Reported measurements

- Sn (Fd-3m): Approximate pressure at which the hcp structure (P6_3/mmc) of tin first appears on compression at room temperature; it forms from the high-pressure bcc phase, not directly from diamond-structure tin, and coexists with bcc up to at least 230 GPa: value (experimental) 160 GPa